Table 3. Bandgap of some solids
Material	Eg (eV)
BeGeN2	4.9
La4Ge3S6O6	3.67
CdGeP2	1.8
Ge(SeO3)2	5.27
CeNiGe2	0
Pb0.91Ge0.09Se	0.28